It takes about 0.4 eV to lift an electron across the bandgap of LaZn3P3. ZnCr2Se4 is a semiconductor whose bandgap is approximately 1.28 eV. Consider ZnSb, which has a bandgap of 0.56 eV. It takes 3.5 eV to lift an electron across the bandgap of ZnAl2Se4. Consider Zn3Ta2O8, which has a bandgap of 4.5 eV. MgZn2 is a metal, with no bandgap.